Al2La has a band gap of 0 eV. It is a metal. La2Sb is a metallic conductor, and has no band gap. The accepted value for the band gap of LaN5Si3 is around 4.5 eV. La2Sn2O7 is a wide-gap material with a band gap of 4.5 eV.